Measured properties

## ThO2 (Fm-3m, at 390 nm): Anisotropy of the optical permittivity's response to elastic strain: the photoelastic tensor ratio (P11 - P12 - 2 P44)/P12 in cubic axes at 390 nm, which is zero for an isotropic response; measured with acoustic strain pulses, not static biaxial strain
Experimental results
value: -1.2 dimensionless

## BN (P63mc, powder, 295 K): Pressure derivative of the isothermal bulk modulus of wurtzite BN, dB0/dp at zero pressure (positive: stiffens under compression), from the pressure-volume relation up to 66 GPa at room temperature, fitted together with B0 = 375 GPa
Experimental results
value: 4.9 dimensionless